| Crystal | Eg (eV) |
|---|---|
| Mg0.27Zn0.73O | 3.92 |
| MgSe | 4.05 |
| Y₂NiMnO₆ | 1.68 |
| Mn₂Al₃ | 0 |